Laboratory data

Ag3H9C5N2O8 (P-1, 293 K) by measurement -> unit cell 11.31 Å³ per atom
K3BeF5 (P4/ncc) by measurement -> unit cell a = 7.178 Å, c = 10.742 Å, 15.38 Å³ per atom
NaBH4 (P42/nmc, powder, 10 K) by measurement -> unit cell a = 4.332 Å, c = 5.869 Å
H10C2N2O5 (P21212) by measurement -> unit cell a = 8.035 Å, b = 10.309 Å, c = 3.795 Å, 8.27 Å³ per atom
CaIn2P2 (P63/mmc, 90 K) by measurement -> unit cell a = 4.022 Å, c = 17.408 Å, 24.39 Å³ per atom
Er2Al3Si2 (C2/m, 295 K) by measurement -> unit cell a = 10.062 Å, b = 4.006 Å, c = 6.555 Å
Al0.730Fe0.934Si0.336 (Pm-3m) by measurement -> unit cell a = 2.854 Å
CaAl2SiO6 (C2/c, 298 K) by measurement -> unit cell b = 8.658 Å